Table 6. Band gap of some solids
Material	Eg (eV)
Sr18Ge9O5S31	3.61
GeS0.15Se0.85	1.21
NbPtGe	0
Li4GeS4	4.13